Sr₅Ta₄O₁₅ is characterized by a band gap of about 4.75 eV. Going from BiO₂ to SrAl₂O₄, the band gap rises from 2.0 eV to 6.5 eV. For Cu0.11Li0.89GaO2, the band gap is approximately 3.0 eV.